GePt is a metal (Eg = 0 eV).

The band gap in ZrGeTe₄ amounts to about 0.5 eV.

BGGS (BaGa₂GeS₆) has a wider band gap (3.26 eV) than Ag₂SrGeS₄ (1.73 eV).